Take the band gap of PbBr₂ to be approximately 4.23 eV. What is the band gap of CdBr₂? It is around 4.5 eV. Cs2SnCl2.68Br3.32 and LaOBr have band gaps of 3.55 and 5.35 eV, respectively. What is the band gap of Hg₃AsSe₄Br? It is about 2.1 eV. What is the band gap of PbSbO₂Br? It is approximately 2.67 eV. Another example is Cs₃Bi₂I₆Br₃, with a band gap of 2.05 eV. Take the band gap of LaBr₃ to be 5.3 eV. Another example is BiOBr0.875I0.125, with a band gap of 2.0 eV. $E_g$(BiBr0.5I0.5) = 0.1 eV.